Eg(CsPb2Cl5) = 4.27 eV.

The gap in Gd3WO6Cl3 amounts to 3.65 eV.

KClO4 exhibits a gap of 6.0 eV.

Another example is Cs2FeAgCl6, with a gap of 1.55 eV.

Te3Cl2 and LaBi2ClO4 have gaps of 1.52 and 2.79 eV, respectively.